| Material | Eg (eV) |
|---|---|
| CoGeTe | 0.6 |
| Sr₂CoGe₂S₆O | 2.77 |
| LiCoPO₄ | 4.6 |
| Cr₃B₂ | 0 |
| HoFe0.5Cr0.5O3 | 1.94 |
| Cr₂N | 0 |
| Rb₂Cr₃As₃ | 0 |
| CrO₃ | 2.0 |
| Cr₅B₃ | 0 |
| CrSBr | 1.5 |